Values from experiment

Mn3Ge (P63/mmc, powder): Approximate angle of the Mn moments from the c axis under 3.6 GPa of hydrostatic pressure, below room temperature (90 degrees is the coplanar triangular antiferromagnet at ambient pressure, 0 is a ferromagnet along c) by measurement -> value 30 degrees
CoSO4 (Cmcm, powder): Angle between the ordered Co spins and the b axis in the non-collinear antiferromagnetic state of Cmcm CoSO4 (±2°): the order is antiferromagnetic within each (001) sheet of Co, and the spin axis is turned alternately clockwise and anticlockwise from b in successive sheets along c by measurement -> value 25 degrees
NaNbO3 (R3c, powder, 5 K): Antiphase tilt angle of the NbO6 octahedra about the threefold axis in R3c NaNbO3 with 17% of the Na replaced by K, at 5 K (the angle itself, not a change) by measurement -> value 10.38 degrees
K2SnCl6 (P4/mnc, powder): Rotation angle (about c) and equal tilt angle (about b) that the SnCl6 octahedra reach at the lowest temperatures in the monoclinic P21/n (P21/c) phase, measured from their orientation in cubic Fm-3m; P4/mnc has rotation but no tilt by measurement -> value 8.1 degrees
TaGaO4 (P2/c, powder): Monoclinic angle beta of Cr-doped GaTaO4 with 10% of the Ta replaced by Nb, up from 90.394 degrees without Nb by measurement -> value 90.402 degrees